Eg(Cs₂PbI₂Cl₂) = 3.04 eV. The band gap of GdBi₂ClO₄ is around 2.34 eV. The valence and conduction bands of CsEuCl₃ are separated by approximately 2.91 eV. What is the band gap of CsMgCl₃? It is around 8.5 eV. It takes 1.0 eV to lift an electron across the band gap of Cs₄CuSb₂Cl₁₂. The band gap in Hg₃Se₂Cl₂ amounts to 3.2 eV.